[experimental] CoCr1.85Zr0.15O4 (Fd-3m, doped, cubic spinel): unit cell = a = 8.319 Å
[experimental] Ba0.9Sr0.1MoO4 (I41/a): unit cell = a = 5.55 Å
[experimental] Zn4B6SO12 (I-43m, 40 K): unit cell = a = 7.635 Å, 9.67 Å³ per atom
[experimental] NaFeF3 (Pnma, powder): unit cell = a = 5.658 Å, b = 7.886 Å, c = 5.494 Å